The conduction band of KHfCuS3 lies approximately 1.7 eV above its valence band. BaHf0.64Zr0.36S3 ($E_g$ = 1.96 eV) is a semiconductor.